What is the band gap of ZnBi2O6? It is 1.8 eV. Cobalt tantalate (CoTa2O6) is a wide-gap material. Its band gap is around 3.22 eV. Take the band gap of Sr2V2Se3O13 to be around 2.96 eV. Another example is dicalcium magnesium disilicate (Ca2MgSi2O7), with a band gap of approximately 7.0 eV. Holmium ferrite (HoFeO3) (Eg = 2.07 eV) is a semiconductor. What is the band gap of Sr2CdTeO6? It is 3.8 eV. Potassium trivanadate (KV3O8) exhibits a band gap of 1.91 eV. For holmium orthovanadate (HoVO4), Eg = 3.79 eV. Zn3Pb3TeP2O14 is a wide-gap material with a band gap of 4.9 eV. LiNb0.75Ta0.25O3 is a wide-gap material with a band gap of 4.1 eV.